{"formula": "Ca3Fe2Si3O12 (Ia-3d, 350 K)", "source": "experimental", "unit cell": "a = 12.07 Å, 11.0 Å³ per atom"}
{"formula": "ZnCrFeO4 (Fd-3m, 295 K)", "source": "experimental", "unit cell": "a = 8.38 Å"}
{"formula": "AgTe (Pnma)", "source": "experimental", "unit cell": "a = 20.1 Å, b = 8.88 Å, c = 4.61 Å, 25.7 Å³ per atom"}
{"formula": "CuH12C4N2O4 (P21/c, 295 K)", "source": "experimental", "unit cell": "8.7 Å³ per atom"}